Hg2TeBr3
Band gap: 2.03 eV

CrBr3
Band gap: 1.48 eV

BiSeBr
Band gap: 1.5 eV

RbBr
Band gap: 7.4 eV

AgBr0.75I0.25
Band gap: 2.45 eV

Bi4Br3IO4
Band gap: 2.02 eV